How wide is the forbidden gap in Al0.8Ga0.2Sb? It's 1.49 eV.

The forbidden gap in FeGa2.466Al0.534 amounts to around 0.35 eV.

The forbidden gap of titanium monoaluminide is 0 eV, as it is metallic.

MnAl3 has no forbidden gap: it is a metal.

Sodium β-alumina is an insulator with a forbidden gap of approximately 6.0 eV.

Cuprous aluminum chloride exhibits a forbidden gap of 4.39 eV.